Measured properties

composition & method & ionisation energy [eV] \\
\hline
CeO2 (Fm-3m, film, (111) face) & experiment & 7.7 \\
C54H58Si2 (P-1, film) & experiment & 5.02 \\
C22H14 (P-1, film, 3.2 nm, (001) face, 295 K) & experiment & 4.9 \\
SnSe (Pnma, surface, (100) face, orthorhombic (GeS-type, Pnma)) & experiment & 4.92 \\
ZnSe (F-43m, (110) face) & experiment & 6.82 \\
Si (Fd-3m, (111) face) & experiment & 5.15 \\
Ar (Fm-3m, film) & experiment & 13.8 \\
C22H14 (P-1, film, (010) face) & experiment & 5.45 \\
GaP (F-43m, (110) face) & experiment & 6.01 \\
Xe (Fm-3m, film) & experiment & 9.8 \\
ZrSe2 (P-3m1, (001) face) & experiment & 6.12 \\